Band gap
- MoRe: 0 eV
- LiLu(MoO4)2: 3.58 eV
- MoSe2: 1.1 eV
- MoRh2: 0 eV
- Mo5SiB2: 0 eV
- Ag2MoO4: 3.38 eV